CsInTe₂ possesses a band gap of 2.16 eV. Another example is Cd₄HgTe₅, with a band gap of 1.05 eV.